SrRuO3 is metallic, so its band gap is 0 eV. The band gap of Sr2SiS4 is approximately 4.35 eV. SrGeO3 (Pm-3m) is known to have a band gap of about 2.7 eV. SrPdGe3 has a band gap of 0 eV. It is a metal. SrPt2 has a band gap of 0 eV. It is a metal. Sr2TiO4 exhibits a band gap of 3.52 eV.